TaGeSi has a band gap of 0 eV. It is a metal.

For Sc5Si3, the band gap is zero.

YSi3Ni is a metal (E_g = 0 eV).

For SiC (α), E_g = 3.0 eV.

Cr5Si3 is a metal (E_g = 0 eV).

SiZr3 is a metal (E_g = 0 eV).

For BaSi2, the band gap is 1.3 eV.

For Ge0.8Si0.2, the band gap is 0.86 eV.

E_g(NaH3(SeO3)2) = 4.95 eV.

What is the band gap of Ho4O4Se3? It is 1.34 eV.